Band gap
- Hg3TaF6: 0 eV
- TaO2F: 4.1 eV
- PrSF: 2.6 eV
- MgF2: 12.2 eV